Forbidden gap
- nickel disulfide: 0.27 eV
- LaMgNi4: 0 eV
- La2MnNiO6: 1.4 eV
- ErNi2B2C: 0 eV
- Sr2Ni0.4Zn0.6TeO6: 3.86 eV
- LaNi4Cu: 0 eV
- Y3Ni: 0 eV
- CdCNi3: 0 eV
- UNi2In: 0 eV
- U3Ni3Sn4: 0 eV